For B6Th, the band gap is zero.

Take the band gap of BiB2O4F to be about 4.43 eV.